The band gap of Ba₂ThS₆ is about 2.46 eV. Cs₂Sn₂S₆ has a 2.44 eV band gap. The band gap is 2.42 eV in CdS (wurtzite), against 1.6 eV in cadmium thiochromite.